## C2SO4F4 (P21/c, 150 K)
Experimental results
unit cell: 13.8 Å³ per atom

## Li3PO4 (Pnma)
Experimental results
unit cell: a = 10.48 Å, b = 6.13 Å, c = 4.93 Å, 9.9 Å³ per atom

## Cu2GeSe3 (Imm2, polycrystal)
Experimental results
unit cell: c = 5.49 Å

## SmCuS2 (P21/c)
Experimental results
unit cell: 19.3 Å³ per atom

## MnCo2Sn (Fm-3m)
Experimental results
unit cell: a = 6.01 Å, 13.6 Å³ per atom

## KCrO2 (R-3m)
Experimental results
unit cell: a = 3.04 Å, c = 17.89 Å, 12.0 Å³ per atom

## C12H4N2S2 (P-1, 150 K)
Experimental results
unit cell: a = 3.82 Å, b = 7.83 Å, c = 17.08 Å

## SrNdCuS3 (Pnma, Eu2CuS3 type, orthorhombic, Pnma setting)
Experimental results
unit cell: a = 10.57 Å, b = 4.01 Å, c = 12.89 Å

## LiMgSnPt (F-43m, powder)
Experimental results
unit cell: a = 6.37 Å

## C4N5S3 (P-1, 293 K)
Experimental results
unit cell: a = 4.45 Å, b = 8.41 Å, c = 9.67 Å

## Ni0.135Pt0.865 (Fm-3m)
Experimental results
unit cell: a = 3.89 Å

## Sr2Fe3Se2O3 (Pbam, powder, 298 K)
Experimental results
unit cell: a = 7.81 Å, b = 10.24 Å, c = 3.99 Å

## Hf2Si (I4/mcm, polycrystal)
Experimental results
unit cell: a = 6.55 Å, c = 5.19 Å

## CaFe4O6 (Cmcm)
Experimental results
unit cell: a = 3.05 Å, b = 9.99 Å, c = 15.32 Å, 10.6 Å³ per atom

## Cs2SnCl6 (Fm-3m)
Experimental results
unit cell: a = 10.38 Å

## NaPb (I41/acd)
Experimental results
unit cell: a = 10.58 Å, c = 17.75 Å, 31.0 Å³ per atom

## V (Im-3m)
Experimental results
unit cell: a = 3.02 Å, 13.8 Å³ per atom

## CuBi0.5Sb0.5S2 (Pnma)
Experimental results
unit cell: a = 6.07 Å, b = 3.85 Å, c = 14.53 Å

## C5H5BO4 (P21/c, 100 K)
Experimental results
unit cell: a = 3.66 Å, b = 14.25 Å, c = 11.45 Å

## CeCoSi (P4/nmm, tetragonal CeFeSi-type, 300 K)
Experimental results
unit cell: a = 4.06 Å, c = 6.99 Å

## TbPo (Fm-3m)
Experimental results
unit cell: a = 6.25 Å

## NpSe3 (P21/m, 100 K)
Experimental results
unit cell: a = 5.59 Å, b = 4 Å, c = 9.42 Å

## RbTiBr3 (P63/mmc)
Experimental results
unit cell: a = 7.53 Å, c = 6.32 Å

## EuZn5 (P6/mmm)
Experimental results
unit cell: a = 5.45 Å, c = 4.29 Å, 18.4 Å³ per atom

## CsNa2Fe3P4ClO14 (C2/c, 273 K)
Experimental results
unit cell: 13.2 Å³ per atom

## LaCo2B2 (I4/mmm, polycrystal)
Experimental results
unit cell: a = 3.61 Å, c = 10.2 Å

## Sr2Cu3(SO)2 (I4/mmm, powder, 295 K)
Experimental results
unit cell: a = 3.92 Å, c = 18.21 Å

## TmSnPd2 (Fm-3m)
Experimental results
unit cell: a = 6.74 Å, 19.1 Å³ per atom

## Sm2Pd2Pb (P4/mbm)
Experimental results
unit cell: a = 7.81 Å, c = 3.76 Å

## DyCrO3 (Pnma, ceramic, orthorhombic perovskite, Pbnm setting, 300 K)
Experimental results
unit cell: a = 5.28 Å, b = 5.53 Å, c = 7.57 Å

## PrH6C3O9 (P-1, 273 K)
Experimental results
unit cell: 10.4 Å³ per atom

## Tb5Tl3 (P63/mcm)
Experimental results
unit cell: a = 8.98 Å, c = 6.6 Å, 28.8 Å³ per atom